Sc₆FeTe₂ is metallic, so its band gap is 0 eV.

For zirconium tritelluride, the band gap is zero.